CsZnHoTe3
Band gap: 2.12 eV

CsCuZrS3
Band gap: 1.42 eV

CsNdTa2O7
Band gap: 4.4 eV

Cs3Sb
Band gap: 1.6 eV

Cs4HgSe4HO0.5
Band gap: 1.7 eV

CsNiCl3
Band gap: 3.51 eV